Table 9. Band gap of some solids
Material	Eg (eV)
magnesium nitride	2.8
cesium magnesium iodide	4.8
Mg2Ge0.4Si0.6	0.75
MgY6Si2S14	2.26
Mg3Sb1.4Bi0.6	0.27
Zn0.5Mg0.5Ga2O4	4.75